The bandgap is 4.68 eV in C3H7NO2S, against 0.9 eV in In4S5. The bandgap in SbI3(S8)3 amounts to 2.52 eV. Take the bandgap of Cu3GdS3 to be approximately 1.62 eV. Another example is Cs2Sb2Sn3S10, with a bandgap of around 2.34 eV. Ce4Si3S12 is a semiconductor with a bandgap of 2.38 eV.